ZrRhSi is a metallic conductor, and has no bandgap.

ZnSe has a 2.7 eV bandgap.

For Sr₂ZnSn₂OS₆, the bandgap is 3.52 eV.

The conduction band of ZnGa₂Se₄ lies 2.2 eV above its valence band.

ZnSc₂S₄ is a semiconductor. Its bandgap is around 2.1 eV.

The accepted value for the bandgap of Zn₂PN₃ is about 3.7 eV.